{"formula": "Li (Im-3m, polycrystal): Pressure coefficient of the electrical resistance of a solid Li wire, (1/R)dR/dP under hydrostatic pressure; positive means resistance rises on compression. It is the observed resistance, not corrected for the wire's change of dimensions", "source": "experimental", "value [1e-6 per kg/cm2]": 6.8}